Laboratory data

Task: give the experimental result for TeO2 (P41212).
Answer: elastic constant C66 66 GPa

Task: give the experimental result for GdScO3 (Pnma).
Answer: elastic constant C66 103 GPa

Task: give the experimental result for TeO2 (P41212, 0 K).
Answer: elastic constant C66 73 GPa

Q: What elastic constant C66 has been measured for CH4N2S (Pnma, 293 K)?
A: 0.58 GPa.

Q: What elastic constant C66 has been measured for KLiSO4 (P63, 295 K)?
A: 14 GPa.

Q: What elastic constant C66 has been measured for Ca0.96Na0.02Mg0.93Fe0.03Cr0.02Si2O6 (C2/c, 298 K)?
A: 78 GPa.

Task: give the experimental result for InPS4 (I-4).
Answer: elastic constant C66 14 GPa

Task: give the experimental result for SmScO3 (Pnma, by resonant ultrasound spectroscopy, on a single crystal).
Answer: elastic constant C66 117 GPa